The valence and conduction bands of Pb2Nb2Se4O15 are separated by about 3.15 eV. Zr0.25Nb0.75 is a metallic conductor, and has no bandgap. What is the bandgap of La3NbO7? It is about 3.9 eV. Nb2P5 has a bandgap of 0 eV. It is a metal.